The energy gap in chromium antimony triselenide amounts to 0.7 eV.

InAs0.4Sb0.6 exhibits an energy gap of around 0.1 eV.

The conduction band of Na2KSb lies 1.0 eV above its valence band.

The conduction band of copper antimony diselenide lies about 1.1 eV above its valence band.

Antimony selenoiodide has an energy gap of around 1.7 eV.

KSb is a semiconductor whose energy gap is 0.9 eV.